Cadmium titanate (CdTiO₃) exhibits a band gap of 2.8 eV. Titanium monosilicide (TiSi) has no band gap: it is a metal. PtTi₃ is a metal, with no band gap. Calcium bismuth titanate (CaBi₄Ti₄O₁₅) exhibits a band gap of about 3.36 eV. The conduction band of La₂TiZnO₆ lies approximately 3.9 eV above its valence band. For Ti0.2Ta0.8S2, the band gap is zero. Ti₆Sn₅ is a metallic conductor, and has no band gap. Consider Ti0.875V0.125O2, which has a band gap of 2.59 eV. Titanium disilicide (TiSi₂) is metallic, so its band gap is 0 eV. Bismuth pyrotitanate (Bi₂Ti₂O₇) is a semiconductor whose band gap is 3.0 eV.